Measured properties

[lab-measured] Y (R-3m, powder, distorted fcc to oF16, 300 K): onset of distorted fcc (hR24) to oF16 on compression: value = 106 GPa
[lab-measured] Nb (Im-3m, powder): Volume compression of bcc Nb under hydrostatic pressure at room temperature, as the zero-pressure bulk modulus B0 = -V dP/dV of the measured pressure-volume curve (fitted with B0' = 3.43 and V0 = 17.98 A^3 per atom); positive means the volume shrinks as pressure rises: value = 168.4 GPa
[lab-measured] PtO2 (Pa-3): Slope of pressure against fractional volume decrease (bulk modulus, -V dP/dV) of pyrite-type PtO2 under uniform compression, not biaxial strain; positive means the cell shrinks as pressure rises; uncertainty 4 GPa: value = 314 GPa
[lab-measured] RbC8 (Fddd): Applied pressure at which an anomaly appears in the electrical resistivity of RbC8: value = 2 GPa
[lab-measured] ScN (Fm-3m, powder): Highest pressure reached on compression, up to which ScN keeps the rock-salt structure with no phase transition (a lower bound on any transition pressure, not a transition): value = 53.9 GPa
[lab-measured] HfV2O7 (Pa-3, powder): Shrinkage of the cell under hydrostatic pressure (not biaxial strain), given as the bulk modulus -V dP/dV at zero pressure; Birch-Murnaghan fit to the cubic low-pressure phase, with K' = 4.0: value = 12.8 GPa
[lab-measured] AlAsO4 (P3121, alpha, quartz-like (berlinite type), 300 K): first crystal-to-crystal transition, upper bound of range 8.5-9.5 GPa: value = 9.5 GPa
[lab-measured] Pb (Fm-3m): Pressure above which hcp lead (formed from fcc near 14 GPa) partly transforms to bcc at room temperature under non-hydrostatic compression; in helium no bcc formed up to 131 GPa: value = 107 GPa